Take the band gap of AgAlGeSe4 to be 2.02 eV. For Tb4Ti(SeO)4, the band gap is 0.33 eV. The accepted value for the band gap of K2Cu2Sn2Se6 is approximately 1.04 eV. Ga2Se3 (sphalerite) is a semiconductor whose band gap is approximately 1.98 eV. Zn0.33Cd0.67Se is characterized by a band gap of around 1.99 eV. The band gap in CdSe0.4Te0.6 amounts to approximately 1.4 eV.